How wide is the band gap in Pb2Ge(SeO3)4? It's 4.1 eV. How wide is the band gap in SnS0.1Se0.9? It's about 0.86 eV. HfS0.8Se1.2 has a wider band gap (1.54 eV) than AgBi(PSe3)2 (1.4 eV). SnS1.76Se0.24's band gap is about 1.95 eV. The band gap in CaSe amounts to about 3.85 eV.